Some typical values of the band gap are 2.81 eV for Rb2Au2Cd2S4, 0.27 eV for Ta2NiS5, 3.75 eV for Li2SrGeS4, 0 eV for MnTa4S8, 1.8 eV for Pb5S2I6 and 1.1 eV for BiS2.